Reported measurements

Q: What unit cell has been measured for C10H4S (P21/c, 173 K)?
A: 10.75 Å³ per atom.